Table 3. Energy gap of some solids
Material	Eg (eV)
Cs₂ZnSn₃Se₈	2.12
SnS0.83Se1.17	1.53